Reported measurements

In the laboratory, V2GeC0.5N0.5 (P63/mmc) shows a unit cell of a = 3 Å, c = 12.26 Å.

In the laboratory, NaY3SiS7 (P63) shows a unit cell of a = 9.77 Å, c = 5.71 Å, 19.6 Å³ per atom.

According to lab measurements, Hg0.949Ba2CuO4.02 (P4/mmm, 150 K) has a unit cell of a = 3.88 Å, c = 9.51 Å.

In the laboratory, NaAlSi3O8 (P-1) shows a unit cell of 12.8 Å³ per atom.

According to lab measurements, ReH16C6N4Cl6O4 (P-1, 100 K) has a unit cell of 11.7 Å³ per atom.

In the laboratory, NaYbP2O7 (P21/c, 293 K) shows a unit cell of 13.7 Å³ per atom.

According to lab measurements, Cs2Li2GeO4 (P-1, powder) has a unit cell of a = 5.71 Å.

According to lab measurements, LiAs3H2O9 (P21/c, 293 K) has a unit cell of 12.1 Å³ per atom.

In the laboratory, C10H7NOS2 (P21/c, 298 K) shows a unit cell of 11.6 Å³ per atom.

In the laboratory, LaAgSiS4 (Ama2, 279 K) shows a unit cell of b = 9.78 Å.

According to lab measurements, Ho5Ni2In4 (Pbam, powder, 300 K) has a unit cell of a = 7.89 Å.

In the laboratory, EuMg2Sb2 (P-3m1) shows a unit cell of a = 4.7 Å, c = 7.72 Å, 29.5 Å³ per atom.

In the laboratory, CoPt3Rh (Fm-3m) shows a unit cell of a = 3.85 Å.

According to lab measurements, LiMn2O4 (Fd-3m, powder) has a unit cell of a = 8.25 Å.

According to lab measurements, CaAl2Si6H5O16 (P21) has a unit cell of 15.1 Å³ per atom.

According to lab measurements, LuGeAu (P63mc, 295 K) has a unit cell of a = 4.38 Å, c = 7.12 Å.